CsSnCl2.7Br0.3 exhibits a band gap of approximately 2.71 eV. K2SbF2Cl3 (Eg = 4.01 eV) is a wide-gap material. Cs3Sb0.26Bi1.74Cl9 has a 2.95 eV band gap. Zn2NCl has a band gap of approximately 3.21 eV. The accepted value for the band gap of CuSe2Cl is about 1.45 eV. Consider CuAlCl4, which has a band gap of about 4.39 eV. RbGeCl3 has a 3.9 eV band gap. The band gap in CsCl amounts to about 8.3 eV. The valence and conduction bands of KBa2SnS4Cl are separated by 2.3 eV. What is the band gap of Ba3FeS4Cl? It is 1.65 eV.